Band gap
- KCdCO3F: 5.11 eV
- K2HC3N3O3: 4.94 eV
- KThCuS3: 2.95 eV
- K2Hg6S7: 1.51 eV
- K2Cr3As3: 0 eV
- KSb: 0.9 eV